Measured properties

[measured] CsCdF3 (Pm-3m): Anisotropic 19F superhyperfine constant A_p (uncertainty 5 MHz) of the equatorial fluorines around dilute Cu2+ on the Cd site of CsCdF3, in the Jahn-Teller elongated CuF6 unit at low temperature; it reflects the unpaired spin transferred from Cu to F 2p-sigma orbitals: value = 76 MHz